UAuCu₄
Band-gap energy: 0 eV

UFe₄P₁₂
Band-gap energy: 0.05 eV

UPd₂Si₂
Band-gap energy: 0 eV

UPdSn
Band-gap energy: 0 eV

URhIn₅
Band-gap energy: 0 eV

AlPtU
Band-gap energy: 0 eV

UPt
Band-gap energy: 0 eV

UIr₃
Band-gap energy: 0 eV

MnU₆
Band-gap energy: 0 eV

uranium arsenide (UAs)
Band-gap energy: 0 eV